PrB₂Rh₂C
Gap: 0 eV

B₂O₃
Gap: 9.0 eV

LuB₁₂
Gap: 0 eV

LiBO₂
Gap: 7.56 eV

CeCrB₄
Gap: 0 eV

SrB₆
Gap: 1.0 eV

Zn₄B₆O₁₃
Gap: 5.8 eV

B₂OsSc
Gap: 0 eV

YCrB₄
Gap: 0.2 eV

Rh₇B₃
Gap: 0 eV